With a forbidden gap of around 3.1 eV, CsVO3 is a wide-gap material.

Take the forbidden gap of NaV2O5 to be 0.9 eV.

The valence and conduction bands of V2Zn3O8 are separated by 2.96 eV.

Another example is Lu0.5Dy0.5VO4, with a forbidden gap of about 3.64 eV.